Reported measurements

- Sr2La(FeO3)3 (P-3c1, 80 K): unit cell (experimental) a = 5.48 Å, c = 13.37 Å
- EuCd2Sb2 (P-3m1): unit cell (experimental) a = 4.68 Å
- Ba3Ta2ZnO9 (P-3m1, powder): unit cell (experimental) a = 5.79 Å, c = 7.1 Å
- C4H7BrINS2 (Cc, 293 K): unit cell (experimental) a = 15.69 Å, b = 5.81 Å, c = 12.67 Å
- URu2Si2 (I4/mmm, tetragonal ThCr2Si2-type, 300 K): unit cell (experimental) a = 4.13 Å, c = 9.58 Å
- C5H7O2N3 (P-1, 293 K): unit cell (experimental) 9.5 Å³ per atom
- IrO2 (P42/mnm, powder): unit cell (experimental) a = 4.51 Å, c = 3.16 Å
- CoF2 (P42/mnm, rutile, 300 K): unit cell (experimental) a = 4.69 Å, c = 3.19 Å
- ZnSeO3 (Pnma, powder, 295 K): unit cell (experimental) a = 5.92 Å, b = 7.67 Å, c = 5.04 Å
- CsCrH8N2O8 (I-42m, 173 K): unit cell (experimental) a = 7.04 Å, c = 8.17 Å, 10.1 Å³ per atom
- CrGaFeCo (F-43m, polycrystal, 295 K): unit cell (experimental) a = 5.79 Å
- Sc3InN (Pm-3m, powder): unit cell (experimental) a = 4.45 Å
- ZnH7C3NO6 (P63, 120 K): unit cell (experimental) a = 12.59 Å, c = 8.21 Å, 10.4 Å³ per atom
- Cu0.9Zn0.1SeO3 (Pnma, 295 K): unit cell (experimental) a = 5.95 Å, b = 7.36 Å, c = 5.26 Å
- CrC6O6 (Pnma, 11 K): unit cell (experimental) a = 11.47 Å, b = 10.89 Å, c = 6.19 Å, 14.9 Å³ per atom
- NaAl0.99Ga0.01Ge (P4/nmm): unit cell (experimental) a = 4.16 Å, c = 7.41 Å
- LuPrV2O8 (I41/amd): unit cell (experimental) a = 7.2 Å, c = 6.36 Å
- C4H3O2N2I (P21, 298 K): unit cell (experimental) 12.9 Å³ per atom
- CaZnSO (P63mc): unit cell (experimental) a = 3.76 Å, c = 11.4 Å
- LiZnCrF6 (P42/mnm): unit cell (experimental) c = 9.1 Å
- YAl (Cmcm): unit cell (experimental) a = 3.88 Å, b = 11.52 Å, c = 4.38 Å
- ThIr5 (P6/mmm): unit cell (experimental) a = 5.33 Å, c = 4.29 Å, 17.6 Å³ per atom
- Fe1.56Al0.44Mn0.03S3O12 (R-3): unit cell (experimental) a = 8.14 Å, c = 21.99 Å
- CeSeF (P4/nmm, powder): unit cell (experimental) c = 7.15 Å
- CeMgSn (Pnma, powder): unit cell (experimental) a = 7.73 Å, b = 4.65 Å, c = 9.08 Å
- C8H6O4S2W (P-1, 100 K): unit cell (experimental) 13.6 Å³ per atom
- SrCu2O3 (Cmmm, powder, 290 K): unit cell (experimental) c = 3.49 Å
- C10H5FO3 (P-1, 293 K): unit cell (experimental) 10.5 Å³ per atom
- C11H6ClN3O2 (P-1, 293 K): unit cell (experimental) 10.5 Å³ per atom
- LaAgSb2 (P4/nmm, tetragonal layered, 240 K): unit cell (experimental) a = 4.39 Å, c = 10.87 Å
- Cs3Sb2I9 (P-3m1, powder, layered polymorph, 300 K): unit cell (experimental) a = 8.41 Å, c = 10.4 Å
- Zr0.9231Sc0.0769O1.9615 (P42/nmc, nanostructure): unit cell (experimental) c = 5.15 Å